Consider LiMgN, which has a bandgap of approximately 3.3 eV.

Li2MgSnSe4 exhibits a bandgap of approximately 2.62 eV.